Some typical values of the band gap are 0 eV for lutetium dicarbide, 0 eV for MgNi3C, 0 eV for Sc3CoC4 and 2.0 eV for Ni(CN)2.